Values from experiment

In the laboratory, C17H23Cl2N3O2Zn (P1, 150 K) shows a unit cell of 10.04 Å³ per atom.
According to lab measurements, HgO (Pnma) has a unit cell of a = 6.613 Å, b = 5.521 Å, c = 3.522 Å, 16.07 Å³ per atom.
According to lab measurements, GaSe (P63/mmc) has a unit cell of a = 3.742 Å, c = 15.919 Å, 24.13 Å³ per atom.
According to lab measurements, NbH2 (Fm-3m) has a unit cell of a = 4.563 Å, 7.92 Å³ per atom.
In the laboratory, AlP3H2O10 (P21/c) shows a unit cell of 11.01 Å³ per atom.
In the laboratory, ErSbPd (F-43m) shows a unit cell of a = 6.472 Å.
In the laboratory, Gd3Co (Pnma) shows a unit cell of a = 7.05 Å, b = 9.54 Å, c = 6.32 Å, 26.57 Å³ per atom.
According to lab measurements, ZrAl0.22Si0.78 (Cmcm) has a unit cell of a = 3.782 Å, b = 10.016 Å, c = 3.78 Å.
According to lab measurements, Ga2Ru (Fddd, powder) has a unit cell of b = 8.19 Å, c = 8.712 Å.
In the laboratory, YbAu (Pm-3m) shows a unit cell of a = 3.584 Å, 23.02 Å³ per atom.
According to lab measurements, Hg (R-3m) has a unit cell of a = 3.458 Å, c = 6.684 Å.
According to lab measurements, TaSiIr (Pnma) has a unit cell of a = 6.381 Å, b = 3.787 Å, c = 7.268 Å, 14.64 Å³ per atom.
According to lab measurements, ScPRh (P-62m, polycrystal, 295 K) has a unit cell of a = 6.453 Å, c = 3.727 Å.
In the laboratory, LaTe3 (Cmcm) shows a unit cell of b = 26.22 Å.
According to lab measurements, Rb3CO3F (R-3c) has a unit cell of a = 7.761 Å, c = 17.412 Å, 18.92 Å³ per atom.
According to lab measurements, C6H8O2N2S (P21/c, 150 K) has a unit cell of 9.71 Å³ per atom.
According to lab measurements, MgWN2 (P63/mmc, powder) has a unit cell of a = 2.911 Å, c = 10.586 Å.
In the laboratory, LiBeH3 (Pnma) shows a unit cell of a = 4.536 Å, b = 6.299 Å, c = 4.41 Å, 6.30 Å³ per atom.
According to lab measurements, Mn2Sb (P4/nmm, powder, tetragonal Cu2Sb-type, 300 K) has a unit cell of a = 4.077 Å, c = 6.543 Å.
In the laboratory, PICl6 (P-421m) shows a unit cell of a = 9.26 Å, c = 5.68 Å.
In the laboratory, B (P42/nnm) shows a unit cell of a = 8.74 Å, c = 5.03 Å, 7.68 Å³ per atom.
In the laboratory, AgH3C5SBrNO3 (C2/c, 296 K) shows a unit cell of 12.77 Å³ per atom.
In the laboratory, GdHg (Pm-3m) shows a unit cell of a = 3.719 Å, 25.72 Å³ per atom.
In the laboratory, C13H4F2N2S (P21/c, 298 K) shows a unit cell of 12.05 Å³ per atom.